Table 5. Forbidden gap of some solids
Material	Eg (eV)
Li2CoSn3S8	1.36
Cs2SnS14	2.44
CsSn0.28Ge0.72Br3	2.3
SnPbO3	2.8